Nb3Sn (Pm-3n, powder): Nearest-neighbour Nb-Nb distance along the chains of Nb3Sn at 26 GPa hydrostatic pressure and room temperature, shortened from 2.644 A at ambient pressure (single-shell EXAFS fit, uncertainty 0.004 A; at 26 GPa it coincides with half the lattice constant) by measurement -> value 2.545 A
ZnO (P63mc, polycrystal, 298 K): Cubic lattice constant after the change from wurtzite to rocksalt: the recovered rocksalt phase's own value at 298 K and ambient pressure by measurement -> value 4.2752 A
P2W (C2/m, Cmc21 setting): Lattice constant a of the orthorhombic Cmc21 polymorph (beta-WP2), the alternative to monoclinic C2/m alpha-WP2; absolute value in the standard Cmc21 setting, not a difference by measurement -> value 3.1649 A
Cu3SbS4 (I-42m, powder): Average (Sb,Sn)-S bond length at the Sb site with 40% of Sb replaced by Sn, up from 2.373 A in undoped Cu3SbS4 by measurement -> value 2.379 A
AlHO2 (Pmn21, 295 K): Lattice constant along the twofold screw axis (a in P21nm, c in standard Pmn21) at 3.42 GPa, down from 4.7202 A at ambient pressure by measurement -> value 4.6824 A
Ba2N (R-3m, powder, 295 K): Lattice constant c (hexagonal axes, across the layers) of R-3m Ba2N compressed to 1.0 GPa at room temperature, with no pressure medium by measurement -> value 22.079 A
CaF2 (Fm-3m, powder, 300 K): Ba-Ca second-shell distance around Ba substituting for Ca in CaF2 with 1 mol% Ba, at 300 K (uncertainty 0.031 A); longer than the host's Ca-Ca distance, given as 3.869 A by measurement -> value 3.946 A
MoP (P-6m2, powder): Lattice constant a under a hydrostatic pressure of 10.3 GPa at room temperature (down from 3.2259 A at ambient pressure) by measurement -> value 3.1705 A
CH6BF4N3 (R3m, 295 K): Lattice constant a (hexagonal axes, within the hydrogen-bonded sheets) of R3m guanidinium tetrafluoroborate under a hydrostatic pressure of 0.67 GPa at 295 K; the value itself, not a change by measurement -> value 7.4031 A
BaTiO3 (P4mm, film): In-plane lattice constant of a (001) superlattice of 6 unit cells of BaTiO3 and 6 of SrTiO3, clamped to its SrTiO3 substrate (3.905 A); uncertainty 0.01 A by measurement -> value 3.91 A
GeO2 (P3121): Mean tetrahedral (Ge,Si)-O bond length in quartz-type Ge1-xSixO2 with 17.4% of the Ge replaced by Si, averaged over the mixed site; it is shorter than the 1.7394 A of pure GeO2 measured in the same study by measurement -> value 1.7106 A
CdO (Fm-3m, powder, 295 K): Nearest-neighbour Cd-O distance in CdO with 10% of the Cd replaced by Ca, at room temperature (2.347 A in pure CdO) by measurement -> value 2.35 A